Reported measurements

Ba3MgNb2O9 (P-3m1) by measurement -> unit cell a = 5.775 Å, c = 7.088 Å, 13.65 Å³ per atom
MoH10C4Se2Cl3O (P21/c, 105 K) by measurement -> unit cell 13.47 Å³ per atom
Cu3PSe4 (Pmn21) by measurement -> unit cell a = 7.685 Å, b = 6.656 Å, c = 6.377 Å
KB11C2ONH13 (C2/m, 173 K) by measurement -> unit cell 9.93 Å³ per atom
TiCu2Te3 (C2/m) by measurement -> unit cell 22.98 Å³ per atom
Ca2Co1.237Al0.763O5 (Ima2) by measurement -> unit cell a = 14.712 Å, b = 5.515 Å, c = 5.281 Å
Sn0.99In0.02Ga0.02Te (Fm-3m, doped, cubic rock salt) by measurement -> unit cell a = 6.32 Å
ZnPH4C3N2O4 (Pbca, 296 K) by measurement -> unit cell a = 8.805 Å, b = 8.805 Å, c = 16.661 Å, 10.76 Å³ per atom
TbH3(CO2)3 (R3m, powder) by measurement -> unit cell a = 10.436 Å, c = 3.969 Å
Ba2.67La0.33Sn0.67Bi2.33Se8 (Pnma, orthorhombic Sr3GeSb2Se8 type, Pnma setting, 293 K) by measurement -> unit cell a = 13.062 Å, b = 4.46 Å, c = 29.892 Å
NdSbTe (P4/nmm) by measurement -> unit cell a = 4.312 Å, c = 9.371 Å
PdSeO3 (C2/m) by measurement -> unit cell a = 6.788 Å, b = 7.03 Å, c = 7.008 Å